Ti3Au has a band gap of 0 eV. It is a metal.

Consider PbHg3Ti4O12, which has a band gap of 2.12 eV.

What is the band gap of Sr2TiO3F2? It is approximately 3.36 eV.

How wide is the band gap in K2TiCu2S4? It's around 2.04 eV.

Ti75Nb25 has a band gap of 0 eV. It is a metal.

BaLa4Ti4O15 exhibits a band gap of 3.85 eV.